Rb₂Au₂I₆ (Eg = 1.11 eV) is a semiconductor.

The band gap in RbBr amounts to 7.4 eV.

RbPb₂Br₄I has a band gap of 2.94 eV.

Pu is a metallic conductor, and has no band gap.

PuPd₃ is a metal (Eg = 0 eV).

Pu₂C₃ is a metallic conductor, and has no band gap.